Consider CdIn2Se2S2, which has a band gap of about 1.95 eV. Bismuth(III) selenide (Eg = 0.27 eV) is a narrow-gap material. AgBi(PSe3)2 (Eg = 1.4 eV) is a semiconductor. Another example is BaFe2Se3, with a band gap of about 0.25 eV.